Values from experiment

| formula | direction of the moments, measured |
|---|---|
| YbAgGe (P-62m, at 0.32 K, by neutron diffraction, on a single crystal) | in the basal plane |
| Sr2CuTeO6 (I4/m, by neutron diffraction) | in the basal plane |
| GeNdSc (I4/mmm, at 4 K, by neutron diffraction, on a powder) | about 70° from c, towards [110] |
| FePd (P4/mmm) | along c |
| NdMnGe (P4/nmm, of the Nd moments, at 2 K, by neutron diffraction, for Nd) | in the basal plane |
| EuAu5 (P6/mmm, at 2 K, by magnetisation measurements, on a single crystal) | along c |
| CeIn7Pt2 (I4/mmm, at 2 K, by neutron diffraction, on a single crystal) | in the basal plane |
| CeAgAs2 (Pbcm, at 2 K, by magnetisation measurements, on a single crystal) | perpendicular to the 20.5 Å axis |
| EuCd2Sb2 (P-3m1, at about 5 K, by resonant x-ray scattering, on a single crystal) | in the basal plane |
| DyRh2Si2 (I4/mmm, of the Dy moments, below 18 K, by neutron diffraction, on a powder, for Dy) | canted by about 19° from c |
| CeTe (Fm-3m, by neutron diffraction) | along [111] |
| U2Pd2In (P4/mbm, at 10 K, by neutron diffraction) | in the basal plane, along [110] and [1-10] |
| BaCoS2 (P4/nmm, by magnetic susceptibility, on a single crystal) | perpendicular to the 8.94 Å axis |
| YbRu2Ge2 (I4/mmm, of the Yb moments, in a wave that runs along a, at 1.9 K, by neutron diffraction, on a polycrystal, for Yb) | along b |
| AlMnPt (P63/mmc, below 300 K, by neutron diffraction) | in the basal plane |
| Gd2Sn2O7 (Fd-3m, at a low temperature, by Mössbauer spectroscopy) | perpendicular to each Gd site's local [111] axis |
| CeFeAsO (P4/nmm, below 4 K, by neutron diffraction, on a single crystal) | in the basal plane |
| Dy (P63/mmc) | in the basal plane |
| EuGa4 (I4/mmm, at 4.2 K, by zero-field NMR, on a powder) | in the basal plane |
| MnGaGe (P4/nmm) | along c |
| NdZn (Pm-3m, in a non-collinear structure, at 4.2 K, from magnetisation curves, on a single crystal) | along ⟨110⟩ |
| Al2Ho (Fd-3m, at 4 K, by SQUID magnetometry, on a single crystal) | along [110] |
| MnSb (P63/mmc, from magnetisation curves, on single-crystal inclusions in InSb) | in the basal plane |
| Ba3CoSb2O9 (P63/mmc, at 1.6 K, by electron spin resonance, on single crystals) | in the basal plane |